AlMo3 is a metal, with no band gap. Ge0.969Ga0.026Mo0.005O2 exhibits a band gap of 4.6 eV. It takes around 2.85 eV to lift an electron across the band gap of Ag2Mo3Te3O16. The band gap of SmMo6S8 is 0 eV, as it is metallic. Mo3Al2C has no band gap: it is a metal. For Mo3Os, the band gap is zero.